Some typical values of the band-gap energy are 4.0 eV for Y₃Si₅N₉O and 1.6 eV for Tl₂Mn₂O₇.